KBr
Bandgap: 7.4 eV

BaBrI
Bandgap: 5.58 eV

LiBr
Bandgap: 7.6 eV

Cs3Bi2Br9
Bandgap: 2.54 eV

PbBiO2Br
Bandgap: 2.47 eV

Cs2SnCl4.25Br1.75
Bandgap: 3.77 eV